manganese thiophosphate (MnPS₃)
Band gap: 3.0 eV

ScV0.4P0.6O4
Band gap: 3.61 eV

Ag1.5Cu1.5PS4
Band gap: 2.37 eV

TlBiP₂S₆
Band gap: 1.81 eV

lithium cobalt(II) phosphate
Band gap: 4.6 eV

rhodium monophosphide
Band gap: 0 eV

lithium iron(III) diphosphate (LiFeP₂O₇)
Band gap: 2.58 eV

Si₄P₄Ru
Band gap: 1.9 eV

P (black)
Band gap: 0.3 eV

zinc silicon phosphide
Band gap: 2.1 eV